Bandgap
- Pb5Sb4S11: 1.32 eV
- Rb7Sb3Cl16: 3.27 eV
- Ag5SbS4: 1.6 eV
- Ge8Sb2Te11: 0.58 eV
- NaSbSe2: 1.3 eV
- Nb5Sb4: 0 eV